Experimental results

## LaGa2 (P6/mmm, give or take 0.025, by direct synthesis calorimetry)
Experimental results
formation enthalpy: -208 kJ/mol

## AlN (P63mc)
Experimental results
formation enthalpy: -302 kJ/mol

## ErPO4 (I41/amd, powder, 298 K)
Experimental results
formation enthalpy: -1985 kJ/mol

## FeSi (P213, 298 K)
Experimental results
formation enthalpy: -78.6 kJ/mol

## SrMoO4 (I41/a, powder, 298.15 K)
Experimental results
formation enthalpy: -1548 kJ/mol

## NbF5 (C2/m, at 298 K, by fluorine combustion calorimetry)
Experimental results
formation enthalpy: -1814 kJ/mol

## VO (Fm-3m, 298 K)
Experimental results
formation enthalpy: -431.7 kJ/mol

## LaBr3 (P63/m, powder, 298.15 K)
Experimental results
formation enthalpy: -907.3 kJ/mol

## CsH (Fm-3m, powder)
Experimental results
formation enthalpy: -54.21 kJ/mol

## Ag2Te (P21/c)
Experimental results
formation enthalpy: -37.3 kJ/mol

## Cd3As2 (I41/acd, give or take 0.017, by solution calorimetry)
Experimental results
formation enthalpy: -42 kJ/mol

## ZrAl (Cmcm)
Experimental results
formation enthalpy: -106 kJ/mol

## LiClO4 (Pnma, 298.15 K)
Experimental results
formation enthalpy: -381 kJ/mol

## GaAs (F-43m, 298 K)
Experimental results
formation enthalpy: -87.7 kJ/mol

## GdNi (Cmcm, by direct synthesis calorimetry)
Experimental results
formation enthalpy: -60 kJ/mol

## GeSe2 (P21/c, by combustion calorimetry in fluorine)
Experimental results
formation enthalpy: -102 kJ/mol